| Crystal | Bandgap (eV) |
|---|---|
| V₃Sb₂ | 0 |
| V₃As | 0 |
| CrVO₄ | 2.6 |
| Ca₃WO₆ | 3.6 |